Ga0.4In1.6Se3 has a 2.04 eV band gap. The conduction band of Ga2SeTe2 lies 1.27 eV above its valence band. Cobalt gallate (CoGa2O4) has a wider band gap (3.55 eV) than Ga0.85In0.15Se (1.89 eV).